The gap is 2.38 eV for Zn0.51Mn0.49Ga2Se4 and 1.53 eV for Zn3Ga2Te6.